CoTa2O6 exhibits a band gap of 3.22 eV.

The band gap of PbS3Ta is 0 eV, as it is metallic.

The accepted value for the band gap of Ba5Ta4O15 is about 3.9 eV.

What is the band gap of Ta2N? It has none, as it is a metal.